Ba₃Sc₂Ag₂Se₂O₅ (E_g = 2.58 eV) is a semiconductor.

The energy gap of GdScS₃ is 2.1 eV.

Ir₂Sc is metallic, so its energy gap is 0 eV.

The energy gap of Fe₃Sc₂Si₅ is 0 eV, as it is metallic.

Consider LaScO₃, which has an energy gap of about 6.0 eV.

Consider BaSr₂Sc₂Cu₂S₂O₅, which has an energy gap of around 3.21 eV.

Ba3Sc1.5In0.5O5Cu2S2 is a semiconductor. Its energy gap is approximately 2.8 eV.

RhSc is a metal, with no energy gap.

For CeScO₃, E_g = 2.91 eV.

The energy gap of ScTc₂ is 0 eV, as it is metallic.